Reported measurements

formula, source, value [muB per Mn]
"InAs (F-43m, film): Saturation moment per Mn atom at 5 K in In1-xMnxAs, lower end of the 2.3 to 2.5 muB range found for x = 0.042 to 0.105 (all retained Mn counted as substitutional, so an underestimate)", experimental, 2.3